Eg(V5O9) = 0.2 eV.

EuNbO4 is characterized by a band gap of approximately 4.73 eV.